Cu2.10Zn1.02Ge0.77Si0.20Se4
Gap: 1.41 eV

LaRhGe3
Gap: 0 eV